| Material | E_g (eV) |
|---|---|
| V₂Zn₃O₈ | 2.96 |
| Ti0.9375V0.0625O2 | 2.91 |
| LiVCuO₄ | 2.15 |
| Te₂V₂O₉ | 2.0 |
| Pb₂V₃Se₅O₁₈ | 3.14 |
| V₂AlC | 0 |